compound	unit cell (experimental)
CoZr2 (I4/mcm, polycrystal)	a = 6.36 Å, c = 5.51 Å
Cs2Cr3O10 (Pbca, 293 K)	a = 9.67 Å, b = 19.49 Å, c = 11.89 Å, 18.7 Å³ per atom
C4H9NO2 (P-1, 150 K)	8.2 Å³ per atom
C5H5O2 (P-1, 100 K)	9.9 Å³ per atom
LaCu3Ru4O12 (Im-3, powder, 295 K)	a = 7.48 Å
MgP2H10O10 (P-1, 223 K)	9.4 Å³ per atom
TeC6N2F4 (P-1, 84 K)	14.1 Å³ per atom
EuPtSi3 (I4mm, BaNiSn3-type tetragonal)	a = 4.27 Å, c = 9.88 Å
SrTi0.99Nb0.01O3 (Pm-3m, doped, cubic perovskite)	a = 3.91 Å
CeRh0.75Co0.25In5 (P4/mmm)	a = 4.65 Å, c = 7.54 Å
Y6FeSb2 (P-62m)	a = 8.16 Å, c = 4.19 Å
La0.5Sr0.5Fe0.75Ni0.25O3 (R-3c, rhombohedral perovskite, hexagonal setting, 300 K)	a = 5.46 Å, c = 13.42 Å
HoOs2Si2 (I4/mmm)	a = 4.13 Å, c = 9.67 Å
LiYO2 (P21/c)	12.9 Å³ per atom
Sr2Ni0.2Zn0.8TeO6 (C2/m)	c = 5.65 Å
YPt2Al3 (Cmmm, orthorhombic YPt2Al3-type)	a = 10.81 Å, b = 18.72 Å, c = 4.13 Å